Some typical values of the forbidden gap are 0.9 eV for Cr2S3, 1.4 eV for HgCr2S4, 0 eV for Cr2B5, 1.8 eV for NiCr2O4, 0.5 eV for AgCrSe2 and 0.5 eV for CuCrSnSe4.